Some typical values of the gap are 0 eV for CrSi, 2.5 eV for MnCr₂O₄, 0.5 eV for CuCrSnSe₄, 1.48 eV for CrBr₃, 3.0 eV for CrCl₃, 0.9 eV for Cr₂S₃, 2.0 eV for CrO₃, 0.16 eV for CrSb₂, 0 eV for CuCr₂Se₄ and 1.4 eV for HgCr₂S₄.